Os2Lu is a metallic conductor, and has no forbidden gap.

For LuB12, the forbidden gap is zero.

The conduction band of LuFeO3 lies approximately 2.06 eV above its valence band.

Lu2O2Bi has no forbidden gap: it is a metal.